When NiV2O6 (P-1, at low temperature) is measured, the magnetic order is antiferromagnetic. Researchers measured Nd3TiSb5 (P63/mcm, of the Nd moments, with k = (0, 0, 0), by neutron diffraction, on a powder, at low temperature, for Nd) and found that its magnetic order is antiferromagnetic. Researchers measured AuSb2U (P4/nmm) and found that its magnetic order is ferromagnetic. Researchers measured EuCuBi (P63/mmc, of the Eu moments, down to 2 K, by magnetic susceptibility, on a single crystal, for Eu) and found that its magnetic order is antiferromagnetic. Researchers measured SrYb2O4 (Pnma, in a commensurate, noncollinear pattern, by neutron scattering, on a single crystal, at low temperature) and found that its magnetic order is antiferromagnetic. When PrFeAsO (P4/nmm, of the Fe moments, with the iron moments in a stripe pattern, at 5 K, by neutron diffraction, on a polycrystal, for Fe) is measured, the magnetic order is antiferromagnetic. When TmSb (Fm-3m, at 4.2 K, by magnetic susceptibility) is measured, the magnetic order is none. When LuFeO3 (P63cm, in a 120° pattern, at 5 K, by neutron diffraction, on a film) is measured, the magnetic order is antiferromagnetic. Researchers measured Ca2CoSi2O7 (P-421m, melilite (averaged tetragonal structure), 3.5 K) and found that its magnetic order is antiferromagnetic. When TiClO (Pmmn, a spin-Peierls singlet state, dimerised below 66 K, by magnetic susceptibility, on coaligned single crystals) is measured, the magnetic order is none. When LaNiC2 (Amm2, down to 0.04 K, from the magnetic penetration depth, on a single crystal) is measured, the magnetic order is none. When HfFe2 (P63/mmc) is measured, the magnetic order is ferromagnetic. When SrMnO3 (C2221, at 1.5 K, by neutron diffraction, on a powder) is measured, the magnetic order is antiferromagnetic. Researchers measured CrVO4 (Cmcm, of the Cr moments, for Cr) and found that its magnetic order is antiferromagnetic. When CeRuSi3 (I4mm) is measured, the magnetic order is none. Researchers measured La0.75Sr0.25CoO3 (R-3c, rhombohedral perovskite) and found that its magnetic order is ferromagnetic.